Some typical values of the bandgap are 1.07 eV for SnZrSe3, 0 eV for Ti3Se4, 0.31 eV for Dy4Ti(SeO)4, 4.88 eV for Li2Cd3(SeO3)4, 2.55 eV for AgAlSe2, 0.95 eV for Cu3SbSe3, 2.64 eV for BaGa4Se7, 1.95 eV for Cd4SiSe6, 0 eV for NdMo6Se8 and 1.01 eV for Cu1.95Zn1.1Sn0.96Se4.